V₃AsN is metallic, so its band gap is 0 eV. The band gap of NaSnAsS₄ is 2.17 eV. It takes around 1.06 eV to lift an electron across the band gap of LiAsSe₂. For RbZn₄As₃, E_g = 0.58 eV.